K2ZnSn2Se6
Forbidden gap: 1.71 eV

K3Ta2S11
Forbidden gap: 2.21 eV

K2CdSnS4
Forbidden gap: 2.2 eV

KFeS2
Forbidden gap: 0.35 eV

K2Zn3S4
Forbidden gap: 3.7 eV

K2CsSb
Forbidden gap: 1.0 eV

KTaN2
Forbidden gap: 2.5 eV

KPb2Cl5
Forbidden gap: 4.79 eV

Kr
Forbidden gap: 11.61 eV

LaYbS3
Forbidden gap: 1.6 eV